composition & method & saturation moment per atom [μB] \\
\hline
Zn0.2Fe2.8O4 (Fd-3m, nanostructure, 5 K) & experiment & 0.7285 \\
Fe0.263Pt0.737 (Fm-3m) & experiment & 1.22 \\
NpAl2 (Fd-3m) & experiment & 0.4033 \\
HoFe11Mo (I4/mmm, 5 K) & experiment & 0.7462 \\
Ba3CoTa2O9 (P-3m1, powder, hexagonal (trigonal) triple perovskite, 2.1 K) & experiment & 0.1033 \\
Co19.77Mn3.23B6 (Fm-3m, 6 K) & experiment & 0.6931 \\
Zn0.25Fe2.75O4 (Fd-3m, 5 K) & experiment & 0.6462 \\
TbCo3B2 (Cmmm, polycrystal) & experiment & 1.288 \\
CuFeO2 (R-3m, powder, delafossite, rhombohedral, 8 K) & experiment & 1.25 \\
UGa2 (P6/mmm, 4.2 K) & experiment & 0.9033 \\
LiNi0.5Mn1.5O4 (P4332, powder, cation-ordered cubic spinel, 2 K) & experiment & 0.4571 \\
Co0.38Fe2.62O4 (Fd-3m, nanostructure, 5 K) & experiment & 0.4934 \\
Tb (P63/mmc) & experiment & 9.34 \\
Fe3Se4 (C2/m, powder) & experiment & 0.1671 \\
Fe0.75Co0.25 (Im-3m) & experiment & 2.45 \\
PrNiGe2 (Cmcm, along b, 5 K) & experiment & 0.6375 \\
Pr0.65Sr0.35MnO3 (Pnma, nanostructure, orthorhombic perovskite, 4 K) & experiment & 0.72 \\
MgFe2O4 (Fd-3m, nanostructure, 5 K) & experiment & 0.1341 \\
Gd(GeRu)2 (I4/mmm, 2 K) & experiment & 1.4 \\
CuCr2S4 (Fd-3m, polycrystal, 4.2 K) & experiment & 0.6571 \\
Co3Sn2S2 (R-3m, 2 K) & experiment & 0.1286 \\
CeRh3B2 (P6/mmm, hexagonal) & experiment & 0.06667 \\
TiCo2Si (Fm-3m, polycrystal, 2 K) & experiment & 0.4725 \\
Fe2.75V0.25Ge (Fm-3m, cubic L21 Heusler, 5 K) & experiment & 0.9775 \\